| formula | hole mass [m_e], measured |
|---|---|
| As (Cmce, orthorhombic black-phosphorus type, along a, 90 K) | 0.61 |
| P (Cmce, orthorhombic black phosphorus, along a) | -0.65 |
| TiCoSb (F-43m, half-Heusler C1b, heavy holes) | 1.9 |
| Bi2O2Se (I4/mmm, longitudinal) | 2.4 |